CsP(HO2)2 (P21/m) by measurement -> elastic constant C25 8.4 GPa